How wide is the forbidden gap in La3TaO7? It's 4.6 eV. K2SrTa2O7 and terbium tantalate have forbidden gaps of 3.8 and 4.0 eV, respectively. Another example is LiNb0.94Ta0.06O3, with a forbidden gap of 3.87 eV.